calcium tin oxide
Band gap: 4.4 eV

AlSnBO4
Band gap: 3.73 eV

Sr2ZnSn2OS6
Band gap: 3.52 eV

SnZrSe3
Band gap: 1.07 eV

Gd2SnSe5
Band gap: 1.7 eV

SnPbO3
Band gap: 2.8 eV

UPdSn
Band gap: 0 eV

calcium orthostannate (Ca2SnO4)
Band gap: 5.05 eV

GeSnS3
Band gap: 2.23 eV

Cs2Sn0.25Ti0.75Br6
Band gap: 1.81 eV